The band gap of YbCu2Ge2 is 0 eV, as it is metallic.

For Cr2Ge2Te6, the band gap is approximately 0.6 eV.

The accepted value for the band gap of Na8Sn2(Ge2S6)2 is 2.06 eV.

Take the band gap of barium digermanide (BaGe2) to be 1.0 eV.

CoGeTe is a semiconductor. Its band gap is 0.6 eV.

For Ag8GeTe6, E_g = 0.43 eV.